BiCu is a metallic conductor, and has no band gap. It takes 1.68 eV to lift an electron across the band gap of copper gallium diselenide (CuGaSe2). What is the band gap of Cu3Cd2In3S8? It is around 1.43 eV. UCuSn is metallic, so its band gap is 0 eV. Going from BiCuOS0.5Se0.5 to CsCu2Br3, the band gap rises from 0.89 eV to 3.89 eV. Take the band gap of Cu0.8Ag0.2In5S8 to be about 1.34 eV. Copper manganese tin selenide (Cu2MnSnSe4) ($E_g$ = 0.88 eV) is a semiconductor. K2TiCu2S4 is a semiconductor. Its band gap is about 2.04 eV. It takes approximately 1.85 eV to lift an electron across the band gap of Na0.75Cu0.25In5S8.